Experimental results

composition & method & bulk modulus [GPa] \\
\hline
EuNiGe3 (I4mm) & experiment & 79 \\
Be2SiO4 (R-3) & experiment & 201 \\
NbO2 (I41/a, powder, distorted rutile (alpha)) & experiment & 230 \\
Ti (P63/mmc, hcp alpha phase) & experiment & 114 \\
CoV2O4 (Fd-3m, powder, 295 K) & experiment & 178 \\
Mg2SiO4 (Pnma, olivine) & experiment & 129 \\
InTe (I4/mcm) & experiment & 28.7 \\
MoN (P63mc, powder) & experiment & 345 \\
GaP (F-43m, zinc blende) & experiment & 87.5 \\
KF (Fm-3m, 4.2 K) & experiment & 34.2 \\
ZnSe (F-43m) & experiment & 62.4 \\
TaSi2 (P6422, 295 K) & experiment & 192.5 \\